Li0.95Zn0.05Ge1.95Ga0.05N3 is a wide-gap material. Its band gap is about 3.81 eV.

Thorium nitride chloride has a band gap of approximately 3.79 eV.